C8H6Cl2N2 ($E_g$ = 3.8 eV) is a wide-gap material.

For Ta2AlC, the band gap is zero.

The band gap of C4H10N2O4 is 5.1 eV.

CuSCN ($E_g$ = 3.5 eV) is a wide-gap material.